BaZr0.9999Bi0.0001O3 is known to have a band gap of 4.9 eV. Zirconium monogermanide is a metal, with no band gap. With a band gap of approximately 1.96 eV, BaHf0.64Zr0.36S3 is a semiconductor. Zr3Al3C5 has no band gap: it is a metal.